Table 9. Band-gap energy of some solids
Material	E_g (eV)
lead selenate	4.3
RbPb2Cl2Br3	3.62